Some typical values of the band gap are 0 eV for U3Sb4Rh3, 0 eV for Rh7B3, 0 eV for U2SnRh2, 0 eV for Ce2Rh3Si5, 0.7 eV for RhSe3 and 0 eV for B4Rh4Th.